compound, source, value [meV per % Bi]
"InSb (F-43m, film, 83 K): Decrease of the band gap (photoluminescence peak) at 83 K per 1% of Sb replaced by Bi, for 0.8 to 1.5% Bi; positive means the gap narrows (approximate)", measured, 29